Experimental results

formula	direction of the moments (measured)
CoF2 (P42/mnm)	along c
TbCuSb2 (P4/nmm, at 1.4 K, by neutron diffraction, on a powder)	along [110]
CeMn2Si2 (I4/mmm, of the Mn moments, at 4 K, by neutron diffraction, on a powder, for Mn)	along c
PrFeAsO (P4/nmm, of the Fe moments, in a slightly orthorhombic distortion of the tetragonal structure, at 5 K, by neutron diffraction, on a polycrystal, for Fe)	along [110]
CeRhSi3 (I4mm, by neutron diffraction)	in the basal plane
LuMn6Sn6 (P6/mmm, at 2 K, by neutron diffraction)	in the basal plane
NiCO3 (R-3c, at 4.5 K, by neutron diffraction, on a powder)	in the basal plane
MnCO3 (R-3c)	in the basal plane
CeAlPt (Pnma, for the dominant ferromagnetic component, by magnetic measurements)	along the 7.2 Å axis
HoSi2Rh2 (I4/mmm, of the Ho moments, by neutron diffraction, for Ho)	28° from c
GdBiPt (F-43m, at 3.6 K, by neutron diffraction, on a powder)	within the ferromagnetic (111) sheets
CrGe3Sm (P63/mmc, at 1.8 K, by magnetisation measurements, on a single crystal)	along c
EuIn2As2 (P63/mmc, at 6 K, by neutron diffraction, on a single crystal)	in the basal plane
As2NiU (P4/nmm, of the U moments, at 7.5 K, by neutron diffraction, for U)	along c